The accepted value for the gap of boron trioxide is approximately 9.0 eV. It takes approximately 1.8 eV to lift an electron across the gap of silver chromate (Ag2CrO4). With a gap of 5.3 eV, indium borate (InBO3) is an insulator. Cadmium telluromolybdate is a wide-gap material. Its gap is 3.59 eV. Tetravanadium heptoxide's gap is about 0.15 eV. Na2HC3N3O3 ($E_g$ = 5.06 eV) is an insulator.